Table 3. Forbidden gap of some solids
Material	E_g (eV)
Mo4Ru2Se8	1.3
K3AgSn3Se8	1.8
AgAsSe2	0.9
hafnium diselenide (HfSe2)	1.13
Cu1.95Zn1.00Ge0.37Si0.64Se4	1.78
Tl2SnSe3	1.3